| Crystal | E_g (eV) |
|---|---|
| Al4SiO8 | 7.7 |
| LaRhSi3 | 0 |
| Na4MgSi2Se6 | 2.85 |
| ThSi2 | 0 |